Band gap
- LiMgBi: 0.4 eV
- Mg2Ge0.6Si0.4: 0.75 eV
- MgTi2(PO5)2: 3.37 eV
- MgZn5: 0 eV
- strontium magnesium tungstate (Sr2MgWO6): 3.6 eV
- MgZn3Te4: 2.4 eV